Some typical values of the band gap are 0 eV for CeNiIn4, 0.23 eV for Ga0.2In0.8Sb, 4.0 eV for LiInO2, 2.04 eV for Ga0.4In1.6Se3, 0.5 eV for Eu3In2P4 and 1.99 eV for In0.4Ga1.6HgSe4.